| Material | Energy gap (eV) |
|---|---|
| Cs2CdGe3Se8 | 2.49 |
| PbSeO4 | 4.3 |
| Zn5CdSe6 | 2.43 |
| Ga0.90In0.10Se | 1.92 |
| CuGaSe0.75Te1.25 | 1.44 |
| Rb2MnP2Se6 | 2.41 |
| Li2Cd3(SeO3)4 | 4.88 |
| YbSe | 1.35 |
| KPbBiSe3 | 0.58 |
| Ba2YInSe5 | 2.31 |